Table 4. Band gap of some solids
Material	Eg (eV)
Cu3AsS4	1.24
OsAsS	1.3
GaAs	1.42
As3Pd5	0
AgAsSe2	0.9
RhAsS	1.2
LiEuAsS3	2.0
NaAsS2	2.23
Th3As4	0.43
PrOs4As12	0